compound & method & quadrupole coupling [MHz] \\
\hline
ZrB2 (P6/mmm, for ⁹¹Zr, at room temperature, by nuclear magnetic resonance, on a powder, for Zr) & experiment & 18 \\
LiC6 (P6/mmm, for ⁷Li, by nuclear magnetic resonance, on lithium-intercalated highly oriented pyrolytic graphite, for Li) & experiment & 0.046 \\
SrI2 (Pbca, for ¹²⁷I, the larger of two sites, by nuclear magnetic resonance, on a powder, for I) & experiment & 214 \\